For Rb₃Cu₈S₆, the band gap is zero. Cu2Ga2.4ZnS5.6 and Sr₂ScO₃CuS have band gaps of 2.3 and 3.17 eV, respectively. With a band gap of around 3.9 eV, CuSeO₃ is a wide-gap material.